For LaIrSi, the band gap is zero. For lanthanum disilicide (LaSi2), the band gap is zero. LaNiBN is a metallic conductor, and has no band gap. La4FeSb2S10 and La3SnGa5O14 have band gaps of 1.0 and 4.6 eV, respectively. Lanthanum tungsten nitride (LaWN3) is a semiconductor with a band gap of 1.2 eV. LaFe2As2 is metallic, so its band gap is 0 eV. For LaCuSb2, the band gap is zero. The band gap of La3Se4 is 0 eV, as it is metallic. Lanthanum oxybromide (LaOBr)'s band gap is around 5.35 eV.